Band gap
- Hg2Cl2: 3.5 eV
- Hg(CNO)2: 4.4 eV